Some typical values of the gap are 3.65 eV for ZrTiO4, 3.71 eV for LiNb3O8, 2.04 eV for KBiO3, 2.3 eV for Li2PtO3, 3.9 eV for Pb2WO5 (C2/m) and 4.2 eV for Ba2ScSbO6.